The gap is 8.1 eV for AlPO4, 1.0 eV for RhP2, 2.04 eV for LiZnP and 1.9 eV for Ga0.51In0.49P.